lithium hexathiohypodiphosphate
Band-gap energy: 3.74 eV

As0.7P0.3
Band-gap energy: 0.28 eV

NaB₃P₂S₁₀
Band-gap energy: 3.42 eV

nickel hexathiohypodiphosphate (NiPS₃)
Band-gap energy: 1.6 eV

SrFe₂P₂
Band-gap energy: 0 eV

Co(SiP)₃
Band-gap energy: 1.46 eV

boron thiophosphate (BPS₄)
Band-gap energy: 3.3 eV

GaP0.8As0.2
Band-gap energy: 2.2 eV

Cs₄GeP₄S₁₂
Band-gap energy: 3.1 eV

CuPS₃
Band-gap energy: 2.2 eV